Table 7. Energy gap of some solids
Material	Eg (eV)
HoB6	0
B4Rh4Sm	0
Nb5SiB2	0
Li2Pt3B	0
RbZn2BO3Cl2	6.26
Cd12Ge17B8O58	4.27
B (β-rhombohedral)	1.56
CsGeB3O7	5.76
B4.3C	2.09
Mn3B4	0